What is the gap of K2Hg3Sn2S8? It is around 2.4 eV.

Consider SnTe, which has a gap of approximately 0.18 eV.

For SnS1.7Se0.3, the gap is 1.87 eV.

SnSe0.9Te0.1's gap is 0.76 eV.

What is the gap of Ce2Sn5? It has none, as it is a metal.

SnS0.1Se0.9 is a semiconductor with a gap of 0.86 eV.

With a gap of about 2.0 eV, SiSn2S4 is a semiconductor.

K2CdSnS4 is a semiconductor whose gap is approximately 2.2 eV.

HgSn is metallic, so its gap is 0 eV.

URuSn is a metallic conductor, and has no gap.